B6Th is a metallic conductor, and has no band gap. LuRh4B4 has a band gap of 0 eV. It is a metal. BN (hexagonal) (Eg = 5.96 eV) is an insulator. Consider SrB4O7, which has a band gap of around 10.33 eV.